According to lab measurements, GeTe (R3m) has a Vickers hardness of 1.37 GPa.
According to lab measurements, Mo (Im-3m, polycrystal, load 1.96 N) has a Vickers hardness of 1.9 GPa.
According to lab measurements, Hg3Te2Cl2 (I213, load 0.196 N) has a Vickers hardness of 0.82 GPa.
According to lab measurements, C (Fd-3m, (110) face, load 9.8 N) has a Vickers hardness of 118 GPa.
In the laboratory, TiO2 (Pbca, load 0.98 N) shows a Vickers hardness of 8.25 GPa.
According to lab measurements, FeO (Fm-3m, polycrystal) has a Vickers hardness of 3.5 GPa.
According to lab measurements, TiO2 (Pbca, load 0.98 N) has a Vickers hardness of 9.41 GPa.
In the laboratory, Pt0.494Rh0.506 (Fm-3m) shows a Vickers hardness of 1.03 GPa.